Measured properties

When Si (Fd-3m) is measured, the heat of fusion is 50 kJ/mol.
Researchers measured ThCl4 (I41/amd, give or take 1, at 1,042 K) and found that its heat of fusion is 62 kJ/mol.